The accepted value for the band gap of Mg3Sb1.1Bi0.9 is about 0.24 eV. The valence and conduction bands of Cs4Cd(BiCl6)2 are separated by around 3.2 eV. CsBiC4 is a metal, with no band gap. With a band gap of around 0.24 eV, Mg3Sb1.2Bi0.8 is a narrow-gap material. The accepted value for the band gap of Cs3Bi2I6Br3 is around 2.05 eV. Consider Bi1.1Sb0.9Te2S, which has a band gap of about 0.36 eV.